Energy gap
- Ti3Ir: 0 eV
- SrIr4In2Ge4: 0.25 eV
- IrMn3: 0 eV
- IrNb: 0 eV